| Compound | Eg (eV) |
|---|---|
| K2Hg3Sn2S8 | 2.4 |
| KAgTeS3 | 2.4 |
| KY(WO4)2 | 4.3 |
| K3Cu3Th2S7 | 2.49 |
| K0.5Bi0.5TiO3 | 3.01 |
| potassium trivanadate (KV3O8) | 1.91 |